What is the band gap of Yb2Ni12As7? It has none, as it is a metal.

Another example is NaYbS2, with a band gap of 2.7 eV.